Consider InGaS3, which has a band gap of about 2.73 eV.

Tl2Sn2S5 has a 1.17 eV band gap.

GeS0.63Se0.37 has a band gap of around 1.42 eV.

The accepted value for the band gap of CsHfCuS3 is approximately 1.7 eV.